Measured properties

Experiments find that C (P63/mmc, monolayer, epitaxial graphene on buffer layer) has a work function of 4.3 eV.